Measured properties

## CoPS3 (C2/m, monoclinic layered, 250 K)
Experimental results
unit cell: a = 5.897 Å, b = 10.216 Å, c = 6.664 Å

## YbRhIn5 (P4/mmm)
Experimental results
unit cell: a = 4.604 Å, c = 7.447 Å

## ScV0.7P0.3O4 (I41/amd)
Experimental results
unit cell: a = 6.711 Å, c = 6.012 Å

## CF4 (C2/c)
Experimental results
unit cell: 13.28 Å³ per atom

## FeBiO3 (R3c, nanostructure)
Experimental results
unit cell: a = 5.585 Å, c = 13.88 Å

## Zn0.9889Cd0.0111S (F-43m, 298 K)
Experimental results
unit cell: a = 5.414 Å

## BI3 (P63/m)
Experimental results
unit cell: a = 6.991 Å

## Ag2S (P21/c)
Experimental results
unit cell: 18.90 Å³ per atom

## KLaF4 (Fm-3m)
Experimental results
unit cell: a = 5.928 Å

## LaCuSO (P4/nmm)
Experimental results
unit cell: a = 3.996 Å, c = 8.517 Å, 17.00 Å³ per atom

## Mn3Rh (Pm-3m, powder, 293 K)
Experimental results
unit cell: a = 3.813 Å

## ZrMn6Ge6 (P6/mmm)
Experimental results
unit cell: a = 5.142 Å, c = 8.104 Å, 14.27 Å³ per atom

## Ba3Nb2ZnO9 (P-3m1, polycrystal)
Experimental results
unit cell: a = 5.787 Å, c = 7.085 Å

## TbGe2Ir (Immm)
Experimental results
unit cell: a = 4.257 Å, b = 8.808 Å, c = 15.937 Å, 18.68 Å³ per atom

## NaMg2V3O10 (P-1, 293 K)
Experimental results
unit cell: 12.58 Å³ per atom

## YCo2 (Fd-3m)
Experimental results
unit cell: a = 7.215 Å

## NaCeP2Se6 (P21/c, 293 K)
Experimental results
unit cell: 25.52 Å³ per atom

## K2SO4 (Pnma, 50 K)
Experimental results
unit cell: a = 7.423 Å, b = 5.722 Å, c = 10 Å, 15.17 Å³ per atom

## Al7Te10 (R32)
Experimental results
unit cell: a = 14.395 Å, c = 17.932 Å

## HoCo2B2C (I4/mmm, 295 K)
Experimental results
unit cell: a = 3.5 Å

## Rb1.4K0.6NiO2 (I4/mmm)
Experimental results
unit cell: a = 4.092 Å, c = 13.044 Å

## Ti2CCl2 (P-3m1, film)
Experimental results
unit cell: a = 3.223 Å, c = 8.766 Å

## Cu2ZnSnS4 (I-42m)
Experimental results
unit cell: a = 5.434 Å, c = 10.838 Å

## V2P0.2As0.8C (P63/mmc, 293 K)
Experimental results
unit cell: a = 3.107 Å, c = 11.334 Å

## Sr3Ru2O7 (I4/mmm, powder, 295 K)
Experimental results
unit cell: a = 3.887 Å, c = 20.732 Å

## Bi6P4PbO20 (P-1, 293 K)
Experimental results
unit cell: 13.91 Å³ per atom

## Al0.39Ga0.61N (P63mc)
Experimental results
unit cell: a = 3.161 Å, c = 5.105 Å

## Ba0.9La0.1SnO3 (Pm-3m)
Experimental results
unit cell: a = 4.121 Å

## Bi2TeO5 (Aem2)
Experimental results
unit cell: a = 11.602 Å, b = 16.461 Å, c = 5.523 Å, 16.48 Å³ per atom

## Zn7H10C2O16 (C2/c)
Experimental results
unit cell: 9.36 Å³ per atom

## H12C5NCl3 (P212121, 153 K)
Experimental results
unit cell: a = 7.143 Å, b = 10.415 Å, c = 13.248 Å, 11.73 Å³ per atom

## Ni (Fm-3m, nanostructure)
Experimental results
unit cell: a = 3.527 Å